Experimental results

C6H4FN (P21/c, 100 K) by measurement -> unit cell 10.1 Å³ per atom
C5H10O3N2 (P212121, 12 K) by measurement -> unit cell a = 7.49 Å, b = 9.5 Å, c = 9.71 Å, 8.6 Å³ per atom
EuB2Rh3 (P6/mmm) by measurement -> unit cell a = 5.62 Å, c = 2.86 Å, 13.0 Å³ per atom
Rb2Ga2B2O7 (P21/c, 297 K) by measurement -> unit cell 15.2 Å³ per atom
VSiP2O9 (P4/ncc) by measurement -> unit cell a = 8.75 Å, c = 8.17 Å, 12.0 Å³ per atom
Sb2Se3 (Pnma, powder, orthorhombic, Pnma setting, 300 K) by measurement -> unit cell a = 11.78 Å, b = 3.97 Å, c = 11.63 Å
Ru(CO)4 (Ibam, powder, 295 K) by measurement -> unit cell b = 14.15 Å
C10H5ClNO (P-1, 93 K) by measurement -> unit cell 10.2 Å³ per atom
CuS (P63/mmc, powder, hexagonal covellite, 300 K) by measurement -> unit cell a = 3.79 Å, c = 16.34 Å
PH3O4 (P212121, 295 K) by measurement -> unit cell a = 4.59 Å, b = 8.43 Å, c = 14.28 Å, 8.6 Å³ per atom
HgPd (P4/mmm) by measurement -> unit cell a = 3.02 Å, c = 3.71 Å, 16.9 Å³ per atom
Ca0.9Sr0.1TiGeO5 (P21/c, 298 K) by measurement -> unit cell b = 8.91 Å
H10PtC4N2Cl2O2 (P-1, 100 K) by measurement -> unit cell 10.9 Å³ per atom
BaY2Si2O7F2 (P-1, 293 K) by measurement -> unit cell 13.4 Å³ per atom
Mn2As2O7 (C2/m, 295 K) by measurement -> unit cell a = 6.75 Å, b = 8.76 Å, c = 4.8 Å
CsAgCl2 (Cmcm) by measurement -> unit cell a = 4.38 Å, b = 19.19 Å, c = 5.68 Å